For Er3GaS6, E_g = 3.08 eV.

Take the energy gap of SnS0.8Se1.2 to be 1.53 eV.

PdSSe is known to have an energy gap of about 0.65 eV.

NiC2(SN)2 is characterized by an energy gap of around 2.5 eV.

CuFeS2 is a semiconductor with an energy gap of 0.53 eV.

Na2In2GeS6 is a wide-gap material whose energy gap is approximately 3.17 eV.